Table 1. Bandgap of some solids
Material	E_g (eV)
Zr4Rh2O	0
LaNbO4	4.35
Zn(IO3)2	3.9
Bi4O7	1.82
Ba2B5O9Cl	6.56
Bi4Br3IO4	2.02
FeNb2O6	2.08
Ga2O3 (β)	4.85
LiFeP2O7	2.58
Sc2O3	6.0